Reported measurements

LaMg2Ni (Cmcm) | measured | unit cell a = 4.227 Å, b = 10.303 Å, c = 8.36 Å, 22.75 Å³ per atom
Mo3Al2C (P4132, beta-Mn (A13) type, cubic) | measured | unit cell a = 6.867 Å
Pr4CdIr (F-43m, powder) | measured | unit cell a = 13.984 Å
YOs2Si2 (I4/mmm) | measured | unit cell a = 4.135 Å
Nb2Ge0.5As0.5C (P63/mmc, 293 K) | measured | unit cell a = 3.293 Å, c = 12.1 Å
C6H4O2N6S (P21/c, 108 K) | measured | unit cell 11.55 Å³ per atom
ScRh3 (Pm-3m) | measured | unit cell a = 3.898 Å, 14.81 Å³ per atom
BiRh (P63/mmc) | measured | unit cell a = 4.094 Å, c = 5.663 Å, 20.55 Å³ per atom
Hg3AsO4 (P21/c) | measured | unit cell 16.99 Å³ per atom
MnH2Se2O8 (P21/c) | measured | unit cell 12.77 Å³ per atom
RbSmSe2 (R-3m, 153 K) | measured | unit cell a = 4.28 Å, c = 23.647 Å, 31.26 Å³ per atom
Ag2W2O7 (P-1) | measured | unit cell 13.88 Å³ per atom
Cd0.37Mn0.63Te (F-43m) | measured | unit cell a = 6.402 Å
Fe0.99Te0.67Se0.33 (P4/nmm) | measured | unit cell a = 3.802 Å
BaCeI4 (C2/c) | measured | unit cell c = 7.352 Å
C6H4O5N2 (P212121, 293 K) | measured | unit cell a = 5.551 Å, b = 9.814 Å, c = 13.255 Å, 10.62 Å³ per atom